| formula | Debye temperature [K], measured |
|---|---|
| Ir0.93Te2 (Pa-3, calorimetric) | 262 |
| LaIrAl4Si2 (P4/mmm, calorimetric) | 391 |
| Cd2Re2O7 (I4122, pyrochlore, low-temperature slightly distorted structure, calorimetric) | 397 |
| Mn3RhGe (P213, polycrystal, calorimetric) | 398 |
| YbTlCu4 (F-43m, calorimetric) | 240 |
| Bi2PdPt (P63/mmc, hexagonal NiAs type, Pd and Pt randomly sharing one site, calorimetric) | 165 |
| YbIn5Co (P4/mmm, calorimetric) | 216 |
| Ni0.05ZrTe3 (P21/m, doped, monoclinic ZrTe3, calorimetric) | 192.4 |
| CdTe (F-43m, calorimetric) | 161 |
| CuCrS2 (R3m, polycrystal, elastic) | 261 |
| La3Pd4Si4 (Immm, polycrystal, calorimetric) | 280 |
| LaRu4Sb12 (Im-3, calorimetric) | 275 |
| LuIr (Pm-3m, cubic, CsCl type, calorimetric) | 254.7 |
| SrNd2Al2O7 (I4/mmm, polycrystal, 99% dense, elastic) | 590 |
| ReO2 (Pbcn, by low-temperature heat capacity, on a single crystal) | 560 |
| CaF2 (Fm-3m, elastic, 273 K) | 515 |
| LaNi2P2 (I4/mmm, ceramic, ThCr2Si2-type body-centred tetragonal, calorimetric) | 426 |
| Bi2Te3 (R-3m, calorimetric) | 162 |
| LaTe3 (Cmcm, calorimetric) | 180.4 |
| La3Ru4Sn13 (Pm-3n, polycrystal, calorimetric) | 150 |
| Pr0.98Sb0.81Te1.21 (P4/nmm, calorimetric) | 215 |
| Mn2.15Ir5B2 (P4/mbm, calorimetric) | 293 |
| WSe2 (P63/mmc, polycrystal, calorimetric) | 235 |
| SrCu2As1.68Sb0.32 (I4/mmm, calorimetric) | 227 |
| CaIrSi3 (I4mm, noncentrosymmetric tetragonal, CeIrSi3 structure type, calorimetric) | 314 |
| Re3Ge7 (Cmcm, ceramic, orthorhombic Re3Ge7 type, calorimetric) | 402 |
| Fe0.513Ni0.487 (Fm-3m, elastic) | 425 |
| LiInSe2 (Pna21, calorimetric) | 265 |
| BaMn2Sb2 (I4/mmm, tetragonal ThCr2Si2-type, calorimetric) | 207 |
| CuFe2Ge2 (Pmma, ceramic, orthorhombic Pmma, calorimetric) | 385 |
| Cr1.1Fe0.9As (P-62m, calorimetric) | 360 |
| CoGe (P213, calorimetric) | 403 |